Consider AgHgPS4, which has a band gap of 2.63 eV.

In0.4Ga1.6HgSe4 possesses a band gap of 1.99 eV.

The accepted value for the band gap of HgBr2 is 3.6 eV.

The band gap of Hg3Bi2S2Cl8 is 3.26 eV.

The band gap in CuHgSCl amounts to 1.52 eV.

With a band gap of 2.13 eV, HgI2 (tetragonal) is a semiconductor.

The band gap in Tl2Hg3Te4 amounts to 0.9 eV.

It takes 1.96 eV to lift an electron across the band gap of Cs2HgSn3Se8.

Hg5In2Te8 is a semiconductor with a band gap of 0.7 eV.

What is the band gap of KHfCuSe3? It is approximately 1.3 eV.